For MoH2Te2O8, $E_g$ = 3.39 eV. Mo6I2S6 has no band gap: it is a metal. NaMo6S8 is a metal, with no band gap. MoAs2 is a metal ($E_g$ = 0 eV).